Titanium disilicide (TiSi₂) is a metal (Eg = 0 eV).

Titanium trialuminide (TiAl₃) is a metal (Eg = 0 eV).

La₂TiZnO₆ has a wider band gap (3.9 eV) than gadolinium titanate (3.5 eV).

Calcium titanium trioxide has a 3.5 eV band gap.

The band gap of thorium monophosphide (ThP) is 0 eV, as it is metallic.